| Compound | Bandgap (eV) |
|---|---|
| Sn3O4 | 2.9 |
| Ba2DySbO6 | 4.52 |